The valence and conduction bands of ZnSc2Se4 are separated by 1.35 eV. The bandgap of Ce2Zn17 is 0 eV, as it is metallic.